Values from experiment

Researchers measured BeO (P63mc, 300 K) and found that its elastic constant C33 is 491.6 GPa. When NaNO3 (R-3c) is measured, the elastic constant C33 is 32.84 GPa.